Values from experiment

| formula | unit cell, measured |
|---|---|
| LuH9C4N2O8 (Pca21, 290 K) | a = 18.17 Å, b = 6.522 Å, c = 7.514 Å, 9.28 Å³ per atom |